| Compound | Eg (eV) |
|---|---|
| AgHgAsS₃ | 1.9 |
| Cd0.2995Hg0.7005Te | 0.23 |
| Hg(CNO)₂ | 4.4 |
| Hg₃In₂Te₆ | 0.72 |